## Ti3GeC2 (P63/mmc, powder, along c): Initial slope of the relative lattice constant c/c0 with quasi-hydrostatic pressure (not biaxial strain): linear term of a quadratic fit over 0-51 GPa at room temperature; negative means c shrinks under compression
Measured results
value: -0.0016 per GPa